Sr3Sc2Cu2Se2O5 exhibits a band gap of 2.9 eV. Na3C3N3O3 has a wider band gap (5.06 eV) than ytterbium orthoniobate (YbNbO4) (4.9 eV). Cerium(IV) oxide's band gap is approximately 3.2 eV. How wide is the band gap in Bi3SbO7? It's about 2.71 eV. Take the band gap of ferric oxychloride to be around 1.9 eV. With a band gap of 4.3 eV, K3WO3F3 is a wide-gap material. The band gap is 7.78 eV in LBO, against 3.25 eV in Bi12GeO20. LiAg3(RuO3)2 has a 0.1 eV band gap.